By experiment, one obtains for ZnCr2Se4 (Fd-3m, at 1.5 K, by neutron diffraction, on a powder, for Cr) an ordered moment of 3.04 μB.